Na2H3C3N3O4
Band-gap energy: 5.06 eV

Cu2PHO5
Band-gap energy: 3.2 eV

C16H24Br2Cl2CuN2
Band-gap energy: 2.09 eV

C26H16
Band-gap energy: 1.4 eV

H2O
Band-gap energy: 7.4 eV

Mg2CoH5
Band-gap energy: 2.0 eV

H2
Band-gap energy: 15.0 eV

CeRuSiH
Band-gap energy: 0 eV

LiH3(SeO3)2
Band-gap energy: 4.9 eV

Zn2BHO4
Band-gap energy: 5.33 eV